Table 8. Forbidden gap of some solids
Material	Eg (eV)
Na2Ba6Si46	0
Cu1.95Zn1.00Ge0.37Si0.64Se4	1.78
cadmium silicon arsenide (CdSiAs2)	1.55
ZrRuSi	0
CeIrAl4Si2	0
Tm2Fe3Si5	0
silicon(IV) oxide	9.0
Ce4Si3S12	2.38
ruthenium monosilicide	0.26
La2Rh3Si5	0